Some typical values of the band gap are 0 eV for V3Ge, 4.0 eV for zirconium tungstate, 1.97 eV for Cu2WO4 and 0 eV for W5SiB2.